AgHgAsS3
Band gap: 1.9 eV

AgAs2La
Band gap: 0 eV